The valence and conduction bands of RbGaGeS₄ are separated by around 3.26 eV.

It takes approximately 0.76 eV to lift an electron across the band gap of Ag₆Ge₁₀P₁₂.

Ge0.914Sn0.086's band gap is about 0.59 eV.

Cu₂EuGeS₄ is a semiconductor with a band gap of 2.32 eV.